Measured properties

Na2MnGe2Se6 (I4/mcm, an indirect gap, at an unstated temperature, by UV-vis-NIR spectroscopy) | experimental | optical gap 1.93 eV
TeO2 (P41212, from a Tauc plot for an indirect gap, at room temperature, by diffuse reflectance, on a powder) | experimental | optical gap 3.69 eV
MoW(SeS)2 (P63/mmc, UV-Vis absorbance) | experimental | optical gap 1.74 eV
MoSe2 (P63/mmc, monolayer, photoluminescence, 10 K) | experimental | optical gap 1.66 eV
Cs2SnCl6 (Fm-3m, powder, cubic vacancy-ordered double perovskite, UV-visible reflectance/absorption) | experimental | optical gap 3.97 eV
LiFeP2O7 (P21, absorption edge in optical transmission) | experimental | optical gap 2.58 eV
Cs2AgBiCl6 (Fm-3m, at an unstated temperature) | experimental | optical gap 2.77 eV
Pr4Se3O4 (Amm2, roughly, at an unstated temperature, by diffuse reflectance) | experimental | optical gap 1.9 eV
In1.982Mo0.018O3 (Ia-3, film, optical absorption) | experimental | optical gap 3.85 eV
WS2 (P63/mmc, monolayer, 2H monolayer, photoluminescence, 280 K) | experimental | optical gap 2.04 eV
K2Hg3Ge2S8 (C2, at an unstated temperature) | experimental | optical gap 2.7 eV
MgMoO4 (C2/m, the energy at which the edge's Urbach tails converge, from 100 to 500 K, by optical absorption, on a single crystal) | experimental | optical gap 4.97 eV
BiClO (P4/nmm, at an unstated temperature, by diffuse reflectance, on a powder of 21 nm crystallites) | experimental | optical gap 3.36 eV
In1.95Zn0.05O3 (Ia-3, nanostructure, UV-visible absorption) | experimental | optical gap 3.86 eV
MoSe2 (P63/mmc, monolayer, hexagonal monolayer, photoluminescence, 5 K) | experimental | optical gap 1.64 eV
Zn0.985Zr0.015O (P63mc, nanostructure, UV-Vis) | experimental | optical gap 3.36 eV
AgIn0.95Sn0.05O2 (R-3m, film, optical absorption) | experimental | optical gap 4.4 eV
Ba3V2O8 (R-3m, powder, diffuse reflectance edge) | experimental | optical gap 3.57 eV
LiMgP (F-43m, taken as a direct gap, at an unstated temperature) | experimental | optical gap 2.43 eV
LiGaO2 (Pna21, lowest exciton for E parallel to a, along a) | experimental | optical gap 6.03 eV
SnO2 (P42/mnm, film, optical spectroscopy) | experimental | optical gap 3.96 eV
CuAlBr3Cl (P-42c, diffuse reflectance onset) | experimental | optical gap 4.39 eV
La2TeO6 (P212121, roughly, at an unstated temperature, from a diffuse-reflectance Tauc plot, on a powder) | experimental | optical gap 4.3 eV
CuSbS2 (Pnma, taken as an indirect edge, at an unstated temperature, by diffuse reflectance, on a powder) | experimental | optical gap 1.4 eV
NaSc(SeO3)2 (Pnma, UV-vis diffuse reflectance, 298 K) | experimental | optical gap 5.5 eV
Cs3Sb2Br9 (P-3m1, powder, exciton absorption peak) | experimental | optical gap 2.66 eV
BiTeI (P3m1, optical absorption edge) | experimental | optical gap 0.4 eV
NaGe3P3 (Pmc21, at an unstated temperature, by diffuse reflectance) | experimental | optical gap 2.06 eV
LaVO3 (Pnma, at an unstated temperature) | experimental | optical gap 1.1 eV
C22H14 (P21, transmission EELS, 20 K) | experimental | optical gap 3.2 eV
Cs3Bi2Br9 (P-3m1, powder, trigonal layered perovskite derivative, UV-vis diffuse reflectance) | experimental | optical gap 2.6 eV
SiP2 (Pnma, A-exciton photoluminescence, 5.5 K) | experimental | optical gap 2.06 eV